The energy gap of EuC4O4 is 2.64 eV.

C4H10N2O4 is known to have an energy gap of 5.1 eV.

Take the energy gap of SrAl12O19 to be approximately 7.6 eV.

Cs2WO1.3Cl4.7 and Sr2YNbO6 have energy gaps of 1.35 and 3.9 eV, respectively.

BiOBr0.375I0.625 has a 1.76 eV energy gap.